AgBi is a metal (Eg = 0 eV).

PbBi0.4Sb1.6Te4 possesses a band gap of around 0.16 eV.